Table 3. Band gap of some solids
Material	Eg (eV)
Cs2CdGe3Se8	2.49
BaCdGeSe4	1.77
Tl2CdGeSe4	1.71
TlInGe2Se6	2.38
Pb2GeSe4	1.42
Si0.068Ge0.916Sn0.016	0.71
Ge(BiTe2)2	0.2
Fe2Ge2La	0
SrAlGe	0
Cu6GeWSe8	1.59